Laboratory data

| compound | unit cell, measured |
|---|---|
| Eu(Ga0.67Al0.33)4 (I4/mmm, tetragonal BaAl4-type, 90 K) | a = 4.355 Å |
| LaFe4P12 (Im-3, powder) | a = 7.831 Å |
| H2C2NO (P21/c, 293 K) | 9.73 Å³ per atom |
| RhSi (Pnma, powder) | b = 3.069 Å |
| C6H6O3N2 (P-1, 150 K) | 9.87 Å³ per atom |
| Ho2Al3Si2 (C2/m, 295 K) | a = 10.114 Å, b = 4.02 Å, c = 6.574 Å |
| Pu2O3 (P-3m1) | a = 3.838 Å, c = 5.918 Å, 15.10 Å³ per atom |
| Sr3CaRu2O9 (P21/c, powder, 300 K) | a = 17.143 Å, b = 5.684 Å, c = 9.848 Å |
| Fe1.03Te0.65Se0.35 (P4/nmm) | a = 3.801 Å |
| Cu6PS5Br (Cc) | 17.41 Å³ per atom |
| CeScGe (I4/mmm, powder, 300 K) | c = 15.982 Å |
| In1.9Mo6Se6 (P63/m) | a = 8.854 Å, c = 4.493 Å |
| BaAl2Si2O8 (P21/c) | 14.35 Å³ per atom |
| CuTi1.5Fe0.5S4 (Fd-3m, 293 K) | a = 10.013 Å |
| CsBi3S5 (Pnma) | a = 12.098 Å, b = 4.064 Å, c = 21.098 Å, 28.82 Å³ per atom |
| MgCl2 (R-3m) | c = 17.666 Å |